CuAlBr2Cl2 has a 4.39 eV band gap. For Yb2AlSi2, the band gap is zero.